compound & method & value [A^3 per cell of 4 SnO2] \\
\hline
SnO2 (Pa-3, powder): Zero-pressure unit-cell volume (4 formula units) of the alpha-PbO2-type (Pbcn) polymorph of SnO2. Absolute value; it is larger than the 129.4 A^3 of the Pa-3 cell (also 4 formula units), extrapolated to zero pressure from compression data in the same study & experiment & 141.03 \\